Band-gap energy
- Nd4(GeS4)3: 2.62 eV
- Lu0.5Nd0.5VO4: 3.65 eV
- NdVO4 (zircon): 3.72 eV
- neon: 21.58 eV
- LaNiSn: 0 eV
- ThNi5: 0 eV